| Crystal | Band gap (eV) |
|---|---|
| SnWO4 (α) | 1.7 |
| copper(II) niobate (CuNb2O6) | 1.9 |
| scandium niobate | 4.8 |
| Eu2ZnGe2S6O | 2.35 |
| Li2CuMo2O8 | 1.54 |
| strontium pyrovanadate (Sr2V2O7) | 2.97 |